HfRuP has a gap of 0 eV. It is a metal. For Eu3In2P4, the gap is 0.5 eV. Molybdenum phosphide is a metal, with no gap. The accepted value for the gap of copper diphosphide (CuP2) is 1.55 eV. With a gap of 0.8 eV, RuPAs is a semiconductor. EuMn2P2 is characterized by a gap of around 0.68 eV. Boron thiophosphate has a gap of 3.3 eV. Scandium phosphide (ScP) exhibits a gap of 1.1 eV. Sn3PO4F3 possesses a gap of approximately 4.31 eV. ZnPS3 has a 3.4 eV gap.